The bandgap is 0.3 eV for BaFe1.79Se3, 2.62 eV for BaIn2Se4, 2.49 eV for Ba2SnSe3F2 and 4.64 eV for Ba2In2Si3O10S.